K₂CsSb
Bandgap: 1.0 eV

Ga0.938In0.062As0.059Sb0.941
Bandgap: 0.64 eV

Ga0.75In0.25Sb
Bandgap: 0.5 eV

PtSb
Bandgap: 0 eV

Pb₁₀Ag₃Sb₁₁S₂₈
Bandgap: 1.39 eV

Y₂GdSbO₇
Bandgap: 2.44 eV